BiOBr0.875I0.125 has a 2.0 eV band gap. The accepted value for the band gap of Cs2Au2I6 is approximately 1.31 eV.